Table 6. Band-gap energy of some solids
Material	Eg (eV)
Cs₃Sb₂Br₉	2.36
TiOBr	1.65
CuSe₃Br	2.0
CsCdBr₃	4.1
CsSn₂Br₅	3.3
Rb₃Sb₂Br₉	2.48
LaBr₃	5.3
Cs3Bi0.4Sb1.6Br9	2.47
Cs₃Bi₂I₆Br₃	2.05
Cs₃Bi₂Br₉	2.54